PuRu2 is a metallic conductor, and has no gap. For PuRh3, the gap is zero. For PuCoGa5, the gap is zero. What is the gap of LaPtBN? It has none, as it is a metal. AlPtU is metallic, so its gap is 0 eV. LaPt2Si2 has no gap: it is a metal.